The forbidden gap of K3GeS3(OH)(H2O) (3.7 eV) is narrower than that of CH4N2O (6.18 eV). The valence and conduction bands of CuH3C4IN are separated by approximately 2.28 eV. Mg2NiH4 exhibits a forbidden gap of 1.68 eV. What is the forbidden gap of C22H22N2O2S2? It is 2.73 eV. CH6BF4N3 has a 6.42 eV forbidden gap. For Na2FeH4C5(N2O)3, $E_g$ = 2.45 eV. Ni(HO)2 possesses a forbidden gap of 3.5 eV. What is the forbidden gap of LaFeSiH? It has none, as it is a metal. $E_g$(In(OH)3) = 5.15 eV.